The conduction band of CuAlBrCl3 lies about 4.39 eV above its valence band. Consider Cu3YTe3, which has a band gap of approximately 0.72 eV.